The gap of Ag₂Nb₄O₁₁ is around 3.1 eV.

AgGa0.5In0.5Se2 is a semiconductor with a gap of 1.4 eV.

AgScO₂'s gap is around 3.8 eV.

Ag₂SnTe₃ is a narrow-gap material whose gap is approximately 0.08 eV.

Take the gap of Ag₈GeTe₆ to be around 0.43 eV.

The gap of Ag₃CuS₂ is about 1.05 eV.